The band gap of Rb₂CuCl₂Br₂ is approximately 1.88 eV.

Cu₂MnAl has a band gap of 0 eV. It is a metal.

Ba3In2O5Cu2S0.5Se1.5 is a semiconductor with a band gap of approximately 1.44 eV.

ScCuS₂ is a semiconductor with a band gap of about 2.05 eV.

Sm₂CuO₄ is a semiconductor whose band gap is about 1.2 eV.

LaOCuSe is a semiconductor whose band gap is about 2.8 eV.

CuIn₅Te₈ has a 0.94 eV band gap.

CuTe₂I's band gap is approximately 1.2 eV.

YbAgCu₄ has no band gap: it is a metal.

Na₃CuSnSe₄ is a semiconductor whose band gap is around 2.07 eV.